Values from experiment

| formula | highest zone-centre phonon [cm⁻¹], experimental |
|---|---|
| Sb (R-3m, A7 (Sb-I), 300 K) | 149.8 |
| GaGeTe (P63mc, beta, hexagonal layered, 300 K) | 295 |
| AgCl (Fm-3m, 290 K) | 105 |
| FePS3 (C2/m, at room temperature, by Raman scattering, on a single crystal) | 580 |
| Bi2MoO6 (Pca21, powder, gamma) | 853 |
| RbCNO (I4/mcm) | 2163 |
| InS (Pnnm, 300 K) | 317.6 |
| NiS1.77Se0.23 (Pa-3, pyrite, 312 K) | 477.3 |
| KVOF4 (P21/c) | 1019 |
| AgVO3 (Cm, powder, 295 K) | 947 |
| Cd(GaSe2)2 (I-4) | 257 |
| SnMoO4 (P213, nanostructure) | 911 |
| Cs2AgBiBr6 (Fm-3m) | 175 |
| FeOOH (Pnma, powder, goethite (alpha-FeOOH)) | 3129 |
| BS (R-3m, powder, rhombohedral, gamma-GaS type, 300 K) | 1047 |
| Gd3Ga5O12 (Ia-3d, 295 K) | 740.4 |
| CaC6 (R-3m, 5 K) | 1525 |
| Cs2MnF6 (Fm-3m, powder) | 619 |
| CaZrF6 (Fm-3m, powder, 295 K) | 637 |
| Ca(OH)2 (P-3m1, powder, portlandite) | 3640 |
| CuGaSe2 (I-42d) | 257 |
| HCl (Cmc21, 77 K) | 2748 |
| WS2 (P63/mmc, powder, 300 K) | 438.3 |
| COS (R3m, film, 65 K) | 2004 |
| SrFeO3 (Pm-3m, cubic perovskite, 300 K) | 559 |
| TiCoSb (F-43m, half-Heusler, 300 K) | 264 |
| C2H3N (Cmc21, 81 K) | 2996 |
| BiSBr (Pnma, film) | 288 |
| PbSO3 (P21/m) | 935 |
| CsAuF6 (R-3, powder) | 640 |
| Eu2Ir2O7 (Fd-3m, cubic pyrochlore, 300 K) | 679.9 |
| TaS2 (P63/mmc, 2H) | 400 |